| Compound | Bandgap (eV) |
|---|---|
| La2Rh3Si5 | 0 |
| LaNiO3 | 0 |
| K2La2Ti3O10 | 3.6 |
| LaZn3P3 | 0.4 |
| LaY | 0 |
| GeIrLa | 0 |
| LaNb3O9 | 3.22 |
| LaFS0.81Se0.19 | 2.53 |
| LaPt5 | 0 |
| BaLa2ZnO5 | 4.7 |